Values from experiment

- CdS (P63mc, film, 973 K): Solubility limit of Te on the S sites of CdS at 700 C, as the Te fraction x in CdS1-xTex at the S-rich edge of the CdS-CdTe miscibility gap: value (measured) 0.12 Te fraction of anion sites